Gap
- YMn₂O₅: 1.21 eV
- NaMnPO₄: 5.18 eV
- Li₂MnSnSe₄: 2.03 eV
- Mn₁₅Si₂₆: 0.7 eV
- MnF₂: 9.0 eV
- LiMn₂O₄: 1.2 eV
- Cd0.89Mn0.11Te: 1.75 eV
- MnGe: 0 eV
- IrMn₃: 0 eV
- Mn₂P: 0 eV